| Material | $E_g$ (eV) |
|---|---|
| LaMgZn2 | 0 |
| MgBr2 | 8.2 |
| Li0.02Mg0.99Zr0.99N2 | 2.0 |
| Mg0.375Mn0.625GeN2 | 2.7 |
| Sr2MgSi2O7 | 7.0 |
| Hg2Mg | 0 |